| compound | unit cell, lab-measured |
|---|---|
| IrGe (Pnma, orthorhombic MnP-type, Pnma setting) | a = 5.605 Å, b = 3.484 Å, c = 6.296 Å |
| FeRu (P63/mmc) | a = 2.633 Å |
| Cu3N (Pm-3m) | a = 3.814 Å, 13.87 Å³ per atom |
| LiScAs2O7 (C2, 293 K) | a = 6.79 Å, b = 8.532 Å, c = 4.845 Å |
| CuMnAs (Pnma, orthorhombic TiNiSi-type, Pnma setting, 300 K) | a = 6.587 Å, c = 7.315 Å |
| Sr3AlAs3 (Cmce, 200 K) | a = 19.149 Å |
| CsTe2O6 (R-3m, 298 K) | a = 7.279 Å, c = 18.3 Å, 15.55 Å³ per atom |
| C4H8N10O8 (P-1, 296 K) | a = 5.769 Å, b = 7.321 Å, c = 8.406 Å |
| Sm2Fe14.5Co2.5 (R-3m) | a = 8.542 Å, c = 12.434 Å |
| BiAu2 (Fd-3m) | a = 7.942 Å, 20.87 Å³ per atom |
| FeTaO4 (P42/mnm) | a = 4.679 Å |
| Fe0.95Co0.05Si2 (Cmce, 93.7% dense) | a = 9.906 Å, b = 7.813 Å, c = 7.826 Å |
| FeSe (Cmme, powder, 50 K) | a = 5.309 Å, b = 5.331 Å, c = 5.487 Å |
| NdMn5FeGe6 (P6/mmm, 30 K) | a = 5.197 Å |
| Pb2OF2 (P42/nmc) | a = 8.155 Å, c = 5.722 Å, 19.02 Å³ per atom |
| InSb3F18 (P-3c1, 200 K) | a = 8.719 Å, c = 9.522 Å, 14.25 Å³ per atom |
| H7C6Br2NO (P21/c, 120 K) | 12.66 Å³ per atom |
| Ba0.9Sr0.1TiO3 (P4mm, tetragonal perovskite, 300 K) | a = 3.99 Å, c = 4.011 Å |
| AlFeCo2 (Fm-3m) | a = 5.74 Å |
| Ag2HgS2 (P21/c) | a = 4.039 Å, b = 8.005 Å, c = 6.581 Å |
| CoH16C5N4ClO3 (Pca21) | a = 10.754 Å, b = 11.084 Å, c = 8.564 Å, 8.51 Å³ per atom |
| CaInRh (Pnma) | a = 7.3 Å, b = 4.331 Å, c = 8.288 Å |
| Cr2CuO4 (I41/amd, 295 K) | a = 6.034 Å, c = 7.789 Å, 10.13 Å³ per atom |
| MnZn13 (C2/m) | a = 13.483 Å, b = 7.663 Å, c = 5.134 Å |